Energy gap
- LaSO: 2.56 eV
- Ga4B2O9: 4.46 eV
- KH2PO4: 7.0 eV
- Ba2DySbO6: 4.52 eV
- BiCuOS0.5Se0.5: 0.89 eV
- Fe1.4Ga0.6O3: 2.46 eV
- Dy4O4Se3: 1.32 eV
- LaCrO3: 3.21 eV
- ZnBi2O6: 1.8 eV
- Ag2Ta4O11: 3.9 eV